GdCo9Si4 has a forbidden gap of 0 eV. It is a metal. Co3Si is metallic, so its forbidden gap is 0 eV.